NaHfCuS3
Band gap: 1.5 eV

AgInS2 (chalcopyrite)
Band gap: 1.9 eV

Tl2S
Band gap: 1.2 eV

Sr2ZnCu2(SO)2
Band gap: 2.7 eV

Cu3DyS3
Band gap: 1.6 eV

LaOCuS
Band gap: 3.1 eV